Some typical values of the forbidden gap are 3.21 eV for Zn2NCl, 4.39 eV for CuAlBr2Cl2, 8.29 eV for RbCl, 3.55 eV for Cs2SnCl2.68Br3.32, 8.7 eV for NaCl, 2.88 eV for Cs3Sb0.48Bi1.52Cl9, 2.57 eV for CsPbBr2Cl, 3.51 eV for CsNiCl3, 2.25 eV for PbVO3Cl and 3.91 eV for CsPb2Cl1.77Br3.23.